Experimental results

According to lab measurements, Ba3LaCoReWO12 (R-3m, 295 K) has a unit cell of a = 5.7 Å, c = 27.68 Å.
In the laboratory, TiAu (P4/nmm) shows a unit cell of a = 3.33 Å, c = 6.03 Å.
In the laboratory, NiH8C4N2O4 (C2/m, 293 K) shows a unit cell of 8.5 Å³ per atom.
In the laboratory, U3Sb4Pd3 (I-43d) shows a unit cell of a = 9.68 Å.
According to lab measurements, MnPtSb (F-43m) has a unit cell of a = 6.2 Å.
According to lab measurements, N2H14ZnMo2C6O8S4 (P21, 93 K) has a unit cell of 11.4 Å³ per atom.
In the laboratory, K2TcF6 (P-3m1, 213 K) shows a unit cell of a = 5.8 Å, c = 4.61 Å, 14.9 Å³ per atom.
In the laboratory, MoH7C5NO7 (Pnma, 291 K) shows a unit cell of a = 6.9 Å, b = 8.05 Å, c = 16.23 Å, 10.7 Å³ per atom.
In the laboratory, CdC6O3N9H15 (Cc, 296 K) shows a unit cell of 9.6 Å³ per atom.
According to lab measurements, CoCu2O3 (Pmmn) has a unit cell of a = 3.98 Å, b = 9.41 Å, c = 3.2 Å, 10.0 Å³ per atom.
In the laboratory, Ca0.98Sm0.02TiO3 (Pnma, doped, orthorhombic perovskite, Pnma setting) shows a unit cell of a = 5.44 Å, b = 7.65 Å, c = 5.38 Å.
In the laboratory, KLuMo2O8 (Pbcn, 100 K) shows a unit cell of a = 5.03 Å, b = 18.25 Å, c = 7.82 Å, 14.9 Å³ per atom.